Some typical values of the bandgap are 0.05 eV for LaPdBi, 0.5 eV for Cs3Bi, 3.02 eV for Bi4B2O9 and 2.05 eV for Cs3Bi2I6Br3.